Ag4Ge
Band gap: 0 eV

Sr(ZnGe)2
Band gap: 0 eV